LaPd2As2 is metallic, so its band gap is 0 eV. La2CrO6 exhibits a band gap of approximately 2.39 eV. $E_g$(La3Ir3O11) = 0.06 eV. For LaVO4, $E_g$ = 3.5 eV.